Table 3. Bandgap of some solids
Material	E_g (eV)
La2Sn2O7	4.5
SnS0.34Se1.66	1.41
Cs2SnS14	2.44
Cs2SnAs2Se9	1.45